Band gap
- Rb2Hg6S7: 1.55 eV
- Bi2Rb: 0 eV
- Rb7Sb3Cl16: 3.27 eV
- RbNdTa2O7: 4.54 eV
- RbEr2AsS7: 2.42 eV
- RbSc(SeO3)2: 4.9 eV